Experimental results

[measured] CsWCl6 (C2/c): unit cell = 28.7 Å³ per atom
[measured] Cu6BiSe6 (Pnma): unit cell = a = 9.56 Å, b = 4.03 Å, c = 27.06 Å, 20.1 Å³ per atom
[measured] LaCu2 (P6/mmm): unit cell = a = 4.35 Å, c = 3.81 Å, 20.8 Å³ per atom
[measured] Na2BiSbTe4 (Fm-3m): unit cell = a = 6.33 Å
[measured] Ca(InP)2 (P63/mmc, 90 K): unit cell = a = 4.02 Å, c = 17.41 Å
[measured] C (Fd-3m, 293 K): unit cell = a = 3.57 Å, 5.7 Å³ per atom
[measured] In1.84W0.16O3 (Ia-3, film): unit cell = a = 10.18 Å
[measured] C3S4 (P-421c, 293 K): unit cell = a = 11.95 Å, c = 7.61 Å, 19.4 Å³ per atom
[measured] Gd3CoGaS7 (P63, powder): unit cell = a = 9.62 Å
[measured] NaBeAs (P63/mmc): unit cell = a = 3.82 Å, c = 8.95 Å, 18.8 Å³ per atom
[measured] La5Ti5O17.05 (P21/c): unit cell = a = 7.86 Å, b = 5.53 Å, c = 31.48 Å
[measured] SrZnSO (P63mc): unit cell = a = 3.9 Å
[measured] Ti(SeO3)2 (P21/c): unit cell = a = 4.74 Å, b = 8.26 Å, c = 6.75 Å
[measured] SbSe6IF6 (P2/c): unit cell = 23.4 Å³ per atom
[measured] Te3As2 (C2/m): unit cell = 28.5 Å³ per atom
[measured] Na6MnCl8 (Fm-3m): unit cell = a = 11.23 Å, 23.6 Å³ per atom